The conduction band of BaMoO4 lies 4.43 eV above its valence band. Going from Ba2LaBiO6 to BaSi2O2N2, the bandgap rises from 1.6 eV to 6.6 eV. BaS is characterized by a bandgap of around 3.8 eV. Ag2BaSnSe4 has a bandgap of around 1.42 eV. The bandgap in BaNbO(IO3)5 amounts to 3.64 eV. The bandgap of Ba is 0 eV, as it is metallic. What is the bandgap of BaGa2GeSe6? It is 2.22 eV. It takes 3.0 eV to lift an electron across the bandgap of BaZr0.84Fe0.16O3. Another example is BaIn2O4, with a bandgap of 2.8 eV.